Energy gap
- CeNiGe₂: 0 eV
- Ba₃GeO: 0.58 eV
- MgGeP₂: 2.0 eV
- ZrGeTe₄: 0.5 eV